Band gap
- NiC2(SN)2: 2.5 eV
- lithium zinc nitride: 1.98 eV